Reported measurements

compound	value (experimental) [1 (relative volume change per unit Ag atomic fraction)]
Cu (Fm-3m): Volume size factor of Ag dissolved in Cu, (1/V)(dV/dx) = (3/a)(da/dx) in the dilute limit, x being the Ag atomic fraction; positive means the Cu lattice expands (0.4352% in volume per at.% Ag)	0.4352